Values from experiment

Task: give the experimental result for K3TiO4F3 (Cmc21).
Answer: unit cell a = 9.29 Å, b = 8.21 Å, c = 8.83 Å, 15.3 Å³ per atom

Task: give the experimental result for Ba3SmRu2O9 (P63/mmc).
Answer: unit cell a = 5.92 Å, c = 14.67 Å, 14.9 Å³ per atom

Q: What unit cell has been measured for BaFe2S3 (Cmcm, powder)?
A: a = 8.79 Å, b = 11.24 Å, c = 5.29 Å.

Q: What unit cell has been measured for VN (Fm-3m, film, 300 nm)?
A: a = 4.13 Å.

Q: What unit cell has been measured for Ba2MnV2HO9 (P21/m, 293 K)?
A: 13.6 Å³ per atom.

Task: give the experimental result for Na8Ga5.06Si40.94 (Pm-3n, type-I clathrate, 300 K).
Answer: unit cell a = 10.31 Å

Q: What unit cell has been measured for CaIrO3 (Cmcm, 298 K)?
A: a = 3.15 Å, b = 9.87 Å, c = 7.3 Å, 11.3 Å³ per atom.

Q: What unit cell has been measured for AlH6P3O12 (P2/c, powder, monoclinic layered)?
A: a = 7.94 Å, b = 4.92 Å, c = 11.63 Å.

Task: give the experimental result for GeCl4 (P21/c, 193 K).
Answer: unit cell 29.8 Å³ per atom

Task: give the experimental result for Nd2NiIrO6 (P21/c, powder, monoclinic ordered double perovskite, P21/n setting, 1.5 K).
Answer: unit cell a = 5.44 Å, b = 5.68 Å, c = 7.76 Å

Task: give the experimental result for C7H13CdCl4N (P21/c, 293 K).
Answer: unit cell 11.7 Å³ per atom

Task: give the experimental result for BaSn0.3Sc0.7O2.65 (Pm-3m).
Answer: unit cell a = 4.14 Å